For manganese germanium nitride (MnGeN2), the bandgap is 2.5 eV. The bandgap in Li2MnO3 amounts to 2.17 eV. The accepted value for the bandgap of Cd0.89Mn0.11Te is 1.75 eV. The bandgap of MnU6 is 0 eV, as it is metallic.